Measured properties

[experimental] MnAlCu2 (Fm-3m, at 4.2 K): spin stiffness = 167 meV Å²